CuInGeSe₄ has a 1.26 eV bandgap.

GeZr₃ is metallic, so its bandgap is 0 eV.

UCo₂Ge₂ is a metal (Eg = 0 eV).

BaGe₂ is known to have a bandgap of 1.0 eV.

With a bandgap of 2.3 eV, GeFe₂O₄ is a semiconductor.

Sr1.3Pb0.7GeSe4 is a semiconductor. Its bandgap is about 1.65 eV.